- CuAl0.75Ga0.25O2 (R-3m, optical absorption): band gap (lab-measured) 3.17 eV
- SiC (P63mc, 4H polytype): band gap (lab-measured) 3.26 eV
- Pb0.83Sn0.17Se (Fm-3m, optical absorption edge, 300 K): band gap (lab-measured) 0.11 eV
- Ag8SnSe6 (Pmn21, optical absorption edge): band gap (lab-measured) 0.83 eV
- Ba0.99Eu0.01Li2Al2Si2N6 (P4/ncc, N K-edge X-ray emission and absorption onsets): band gap (lab-measured) 4.82 eV
- RuSb2 (Pnnm, electrical transport): band gap (lab-measured) 0.33 eV
- CdIn2Te4 (I-4): band gap (lab-measured) 1.26 eV
- ZnGa2Se4 (I-4, powder, diffuse reflectance, 295 K): band gap (lab-measured) 2.47 eV
- Ti0.9925Ta0.0075O2 (P42/mnm, nanostructure, UV-vis diffuse reflectance): band gap (lab-measured) 3.0 eV
- Al0.618Ga0.382N (P63mc, optical transmittance and reflectance): band gap (lab-measured) 4.73 eV
- HgS (P3221): band gap (lab-measured) 2.0 eV
- MoO3 (Pnma, film, orthorhombic layered, spectroscopic ellipsometry): band gap (lab-measured) 2.7 eV
- Cd0.95Mg0.05Te (F-43m, Near-infrared transmittance): band gap (lab-measured) 1.54 eV
- Cd0.877Zn0.123Te (F-43m, zinc blende alloy, surface photovoltage spectroscopy, 300 K): band gap (lab-measured) 1.58 eV
- WO3 (P21/c, powder, monoclinic, UV-vis diffuse reflectance): band gap (lab-measured) 2.91 eV
- BiI3 (R-3, optical absorption): band gap (lab-measured) 1.69 eV